Q: What resistivity has been measured for Fe (Im-3m, polycrystal, 293 K)?
A: 9.61 μΩ cm.